For AgBi(PSe3)2, E_g = 1.4 eV.

RbSc(SeO3)2 exhibits a band gap of about 4.9 eV.

LaFS0.51Se0.49 is known to have a band gap of approximately 2.35 eV.

The accepted value for the band gap of Cu2CeSe3 is 0.22 eV.

Another example is CaSe, with a band gap of approximately 3.85 eV.

Cu1.97Zn0.98Ge0.09Si0.93Se4 (E_g = 2.04 eV) is a semiconductor.